Values from experiment

- Mg0.982Mn0.018O2H2 (P-3m1): unit cell (measured) a = 3.15 Å, c = 4.783 Å
- K2PtCl4 (P4/mmm): unit cell (measured) a = 6.99 Å, c = 4.13 Å, 28.83 Å³ per atom
- PrNiC2 (Amm2, powder, orthorhombic CeNiC2-type, Amm2 setting, 300 K): unit cell (measured) a = 3.824 Å, b = 4.543 Å, c = 6.145 Å
- La0.95Ce0.05Br0.75I2.25 (Cmcm, 295 K): unit cell (measured) a = 4.372 Å, b = 13.832 Å, c = 9.904 Å
- CeSF (P4/nmm): unit cell (measured) a = 3.992 Å, c = 6.947 Å, 18.45 Å³ per atom
- Ba2NiOsO6 (P-3m1): unit cell (measured) a = 5.735 Å, c = 14.076 Å, 13.36 Å³ per atom
- SrGeAu3 (P4/nmm, 110 K): unit cell (measured) a = 6.249 Å, c = 5.51 Å, 21.52 Å³ per atom
- LuMn6Ga0.4Ge5.6 (P6/mmm): unit cell (measured) a = 5.19 Å, c = 8.132 Å
- C20H20AsF6O4S12 (P-1, 293 K): unit cell (measured) 12.47 Å³ per atom
- Li0.350Ag0.650GaSe2 (I-42d, 296 K): unit cell (measured) a = 5.953 Å, c = 10.819 Å
- MnGePd (P-62m): unit cell (measured) a = 6.639 Å, c = 3.577 Å, 15.17 Å³ per atom
- EuPrCuS3 (Pnma, powder): unit cell (measured) a = 11.082 Å, b = 4.071 Å, c = 11.446 Å
- Sb6S2O15 (Ccc2): unit cell (measured) a = 12.073 Å, b = 19.023 Å, c = 5.876 Å, 14.67 Å³ per atom
- TlTbP2Se6 (P21, powder, 293 K): unit cell (measured) b = 7.547 Å
- BaTi6O13 (P-1): unit cell (measured) 11.44 Å³ per atom
- KAuN4O12 (P21/c): unit cell (measured) 14.33 Å³ per atom
- PtO (P42/mmc): unit cell (measured) a = 3.04 Å, c = 5.34 Å, 12.34 Å³ per atom
- K3LiSiO4 (P21/c): unit cell (measured) 15.41 Å³ per atom
- Sm4I6O (P63mc, 293 K): unit cell (measured) a = 10.441 Å
- Zr0.854Ti0.146O2 (P21/c): unit cell (measured) a = 5.127 Å, b = 5.154 Å, c = 5.322 Å
- KCa7Si3O12F3 (P31c, 298 K): unit cell (measured) a = 10.816 Å, c = 6.647 Å, 12.95 Å³ per atom
- InH12N3O3F6 (R3c): unit cell (measured) a = 11.649 Å, c = 11.638 Å, 9.12 Å³ per atom
- Cs2ZrCu3F12 (P21/m, 125 K): unit cell (measured) 16.13 Å³ per atom
- EuCo0.8Ni1.2P2 (I4/mmm): unit cell (measured) a = 3.922 Å, c = 9.582 Å
- C14H10CuN2O8 (P-1, 180 K): unit cell (measured) 9.38 Å³ per atom
- BaNi2As1.916P0.084 (I4/mmm, 295 K): unit cell (measured) a = 4.14 Å, c = 11.642 Å
- TiMnO3 (R3c): unit cell (measured) a = 5.205 Å, c = 13.7 Å
- KCuF3 (I4/mcm): unit cell (measured) a = 5.86 Å, c = 7.853 Å, 13.48 Å³ per atom
- CaSe (Fm-3m): unit cell (measured) a = 5.924 Å
- C6H14CuN4O12 (P-1, 148 K): unit cell (measured) a = 5.258 Å, b = 6.833 Å, c = 10.314 Å
- SmMnSi (P4/nmm, powder): unit cell (measured) c = 7.201 Å
- C (P63/mmc, monolayer, graphene monolayer): unit cell (measured) a = 2.464 Å